Stannous telluride (SnTe)'s band gap is approximately 0.18 eV.

The conduction band of Cu2BaSnSeS3 lies around 1.8 eV above its valence band.

Copper zinc tin selenide (Cu2ZnSnSe4) exhibits a band gap of approximately 1.0 eV.

Consider K2Hg3Sn2S8, which has a band gap of 2.4 eV.

For TaIrSn, Eg = 2.4 eV.

InCuSnS4 has a 1.52 eV band gap.